[experimental] H10C2N2O5 (P21212): unit cell = a = 8.025 Å, b = 10.3 Å, c = 3.799 Å, 8.26 Å³ per atom
[experimental] DyH10C4O8F (P21/c, 293 K): unit cell = 9.41 Å³ per atom
[experimental] Ti2N (I41/amd): unit cell = a = 4.14 Å, c = 8.805 Å, 12.58 Å³ per atom
[experimental] SbH12C6Se2Br3 (P21/c, 150 K): unit cell = 14.27 Å³ per atom
[experimental] Ag2Te (P21/c, 295 K): unit cell = 22.58 Å³ per atom
[experimental] Zr2Co0.688Ni0.312 (I4/mcm, 303 K): unit cell = a = 6.377 Å, c = 5.391 Å
[experimental] TlBF4 (Pnma): unit cell = a = 9.207 Å, b = 5.722 Å, c = 7.365 Å, 16.17 Å³ per atom
[experimental] Dy1.85La0.15Zr2O7 (Fd-3m, weakly ordered pyrochlore, 300 K): unit cell = a = 10.483 Å